The bandgap is 1.75 eV for Mn2V2O7, 0.41 eV for Hg0.85Mn0.15Se, 2.0 eV for MnS2, 1.75 eV for Cd0.89Mn0.11Te, 1.3 eV for MnTe and 2.98 eV for Cs4MnSb2Cl12.